formula	elastic constant C66 (experimental) [GPa]
Sn (I41/amd)	23.8
AgGaS2 (I-42d)	31.4
GaN (P63mc, give or take 10)	123
GaAsO4 (P3121)	19.12